Al0.2Ga0.8Sb is a semiconductor with a band gap of about 0.94 eV.

TlGaSn2Se6 has a band gap of around 1.86 eV.

Mn2CoGa has a band gap of 0 eV. It is a metal.

Consider InGaZnO4, which has a band gap of 3.5 eV.

BaZr0.84Fe0.16O3 is a semiconductor with a band gap of around 3.0 eV.

It takes approximately 0.85 eV to lift an electron across the band gap of FeSi2.